UIr2 has no bandgap: it is a metal.

The bandgap of U2RhIn8 is 0 eV, as it is metallic.

UPt2Ge2 is a metal, with no bandgap.

The bandgap of URuSn is 0 eV, as it is metallic.

UAgCu4 is a metal, with no bandgap.

For UAl2Si2, the bandgap is zero.

UNi2 has no bandgap: it is a metal.

The bandgap of U3Bi4Ni3 is about 0.1 eV.

UCoSn is a metal, with no bandgap.

Uranium trisilicide (USi3) has no bandgap: it is a metal.